RbMoO3(IO3) is characterized by a bandgap of around 3.1 eV.

NdMo6S8 is a metal (Eg = 0 eV).

Mo4Ru2Se8's bandgap is 1.3 eV.

The bandgap of Tb2Mo3Si4 is 0 eV, as it is metallic.

It takes 3.5 eV to lift an electron across the bandgap of MnSiN2.

MnTe has a bandgap of approximately 1.3 eV.